Bandgap
- GdBi2ClO4: 2.34 eV
- Gd2TiZnO6: 3.8 eV
- GdSi2: 0 eV
- Gd: 0 eV